Ag2PbSiS4's band gap is 1.87 eV.

How wide is the band gap in Mn2As4H32S16N8? It's 2.31 eV.

For BiSI, the band gap is about 1.63 eV.

LiLa3GeS7's band gap is 3.02 eV.

The accepted value for the band gap of Pb5S2I6 is 1.8 eV.

What is the band gap of NaMo6S8? It has none, as it is a metal.

How wide is the band gap in CdSc2S4? It's around 2.3 eV.

LaMg6Ga6S16 is a semiconductor with a band gap of approximately 3.0 eV.

The band gap in TlSbS2 amounts to 1.56 eV.

C18H14N2O2S2 possesses a band gap of 2.46 eV.